Cs(SbS₂)₂ has a 2.05 eV bandgap.

Ba₃SnSb₂Se₈ is characterized by a bandgap of around 0.97 eV.